| Material | $E_g$ (eV) |
|---|---|
| Ba2TbBiO6 | 0.92 |
| RbBiGeS4 | 2.23 |
| BiSbYO4Cl | 2.35 |
| Mg3Sb1.4Bi0.6 | 0.27 |
| DyV2BiO8 | 2.66 |
| bismuth manganese trioxide (BiMnO3) | 0.9 |